Experimental results

According to lab measurements, TiTe2 (P-3m1) has a unit cell of a = 3.767 Å, c = 6.492 Å. According to lab measurements, FeH16C4N2Cl4 (Pbca, 150 K) has a unit cell of a = 7.206 Å, b = 21.746 Å, c = 7.283 Å, 10.57 Å³ per atom. In the laboratory, YHg (Pm-3m) shows a unit cell of a = 3.682 Å, 24.96 Å³ per atom. In the laboratory, Hg7Cl2O3 (Pbcm) shows a unit cell of a = 6.46 Å, b = 11.777 Å, c = 13.891 Å, 22.02 Å³ per atom. In the laboratory, ErFeC2 (Amm2, polycrystal) shows a unit cell of a = 3.531 Å, b = 4.543 Å, c = 5.98 Å. According to lab measurements, Tl2SnSe3 (Pnma) has a unit cell of a = 8.051 Å, b = 21.24 Å, c = 8.169 Å, 29.10 Å³ per atom. According to lab measurements, Ca2MnReO6 (P21/c, powder, monoclinic double perovskite, 10 K) has a unit cell of a = 5.425 Å, b = 5.645 Å, c = 7.716 Å. According to lab measurements, ThIr2 (Fd-3m) has a unit cell of a = 7.642 Å, 18.60 Å³ per atom. In the laboratory, CH6O2N6 (C2/c, 173 K) shows a unit cell of 9.21 Å³ per atom. According to lab measurements, Li0.727Ag0.273GaSe2 (I-42d, 296 K) has a unit cell of a = 5.901 Å, c = 10.764 Å. According to lab measurements, Tb2O3 (Ia-3, powder, C-type cubic bixbyite, 300 K) has a unit cell of a = 10.732 Å. In the laboratory, NiSeO4 (Cmcm, powder) shows a unit cell of a = 5.406 Å, b = 8.095 Å, c = 6.351 Å. In the laboratory, Ru2MnSn (Fm-3m, powder, 15 K) shows a unit cell of a = 6.201 Å. In the laboratory, Rb2CuCl4 (Cmce, powder, 295 K) shows a unit cell of c = 7.19 Å. In the laboratory, Pr6S4BrN3 (Pnma) shows a unit cell of a = 11.454 Å, b = 4.042 Å, c = 27.293 Å, 22.57 Å³ per atom. According to lab measurements, BaEu2ZnO5 (Pnma, powder) has a unit cell of a = 12.536 Å, b = 5.791 Å, c = 7.179 Å.